Eg(HgBi2S4) = 1.41 eV. For SnBi2S4, the bandgap is 0.54 eV.